Energy gap
- dithallium sulfide: 1.2 eV
- rhenium sulfide selenide (ReSeS): 1.39 eV
- MgDy2S4: 2.38 eV
- HgEuSnS4: 2.14 eV